UO₃ and Zn₂BHO₄ have band gaps of 2.3 and 5.33 eV, respectively.